ZnEuGeS₄ possesses a bandgap of 2.26 eV.

Europium dihydride (E_g = 1.85 eV) is a semiconductor.

EuIr₄In₂Ge₄ exhibits a bandgap of 0.26 eV.

The bandgap of europium(II) selenide is approximately 1.8 eV.